The band gap is 3.22 eV for Ti0.9688V0.0312O2, 3.12 eV for Ti0.9532V0.0468O2, 1.8 eV for BiMnVO₅ and 0 eV for V₃PN.